| Compound | Gap (eV) |
|---|---|
| PbTl2 | 0 |
| CdTl2SnSe4 | 1.39 |
| ScTlS2 | 1.51 |
| CdTl2Se4 | 0.84 |
| AuTl2 | 0 |
| TlSbS2 | 1.56 |
| Tl4GeSe4 | 1.6 |
| Tl2S | 1.2 |
| Tl2S5 | 1.5 |
| Tl2SiSe3 | 2.1 |